Bandgap
- Zn₃V₂TeO₁₀: 2.96 eV
- NdGaO₃: 3.8 eV
- Gd₂SiO₅: 5.95 eV
- ReO₃: 0 eV
- WO₂Cl₂: 2.8 eV
- BaSi₂O₂N₂: 6.6 eV
- Co₂O₃: 1.8 eV
- Y₂O₃: 5.6 eV
- VO₂: 0.65 eV
- Li₂SrTa₂O₇: 3.9 eV